Laboratory data

Measurements on BaSrTi2O6 (Pm-3m) yield a unit cell of a = 3.954 Å.